| Crystal | Bandgap (eV) |
|---|---|
| EuNiGe3 | 0 |
| Be13Eu | 0 |
| Lu2EuSe4 | 1.7 |
| KEuPSe4 | 1.88 |
| europium telluride | 2.0 |
| Eu4O4Se3 | 1.26 |